Measured properties

composition & method & unit cell \\
\hline
Re3Ge7 (Cmcm, powder, orthorhombic Re3Ge7 type, 300 K) & experiment & a = 3.23 Å, b = 9.04 Å, c = 21.96 Å \\
V3Sn (Pm-3n) & experiment & a = 4.97 Å, 15.3 Å³ per atom \\
ScH12Cl3O6 (P21/c, 173 K) & experiment & 11.5 Å³ per atom \\
K (Im-3m, 9 K) & experiment & a = 5.24 Å \\
IrF6 (Pnma) & experiment & a = 9.41 Å, b = 8.55 Å, c = 4.95 Å, 14.2 Å³ per atom \\
Dy2Ti2O7 (Fd-3m, cubic pyrochlore, 142 K) & experiment & a = 10.12 Å \\
Mn3GeC (I4/mcm) & experiment & a = 5.38 Å, c = 8.07 Å, 11.7 Å³ per atom \\
HgS0.508Se0.492 (F-43m) & experiment & a = 5.96 Å \\